Ag₂BaSnSe₄ possesses a band gap of approximately 1.42 eV. Ba₈Al₂IrO₁₄ is a semiconductor. Its band gap is 0.7 eV.